The band gap is 3.95 eV for La3Ga5.5Nb0.5O14, 2.5 eV for LaS1.86Se0.14, 3.6 eV for CsLaGeS4, 2.03 eV for LaFe0.5Mo0.5O3, 5.95 eV for Cs2NaLa0.995Ce0.005Br6 and 0 eV for LaNi2.